Going from Al2(FeSi)3 to Y2SiO5, the band gap rises from 0.18 eV to 6.69 eV. CeRhAl4Si2 has a band gap of 0 eV. It is a metal. Ba3SiSe5 is characterized by a band gap of around 2.58 eV. CeCoSi has no band gap: it is a metal. NbSi2 is a metal, with no band gap.